By experiment, one obtains for FeAsS (P21/c, along b, 300 to 673 K) a linear thermal expansion coefficient of 8 10⁻⁶/K.